Table 1. Forbidden gap of some solids
Material	Eg (eV)
SrNi2As2	0
Sr2V2Se3O13	2.96
Sr3Fe2Cl2O5	2.2
Sr3SbN	1.15
strontium orthoplumbate (Sr2PbO4)	1.75
SrTa2O6 (orthorhombic)	4.4
SrPt2	0
SrHgSnS4	2.72
strontium tantalum oxynitride (SrTaO2N)	2.1
K3Ta2AsS11	2.21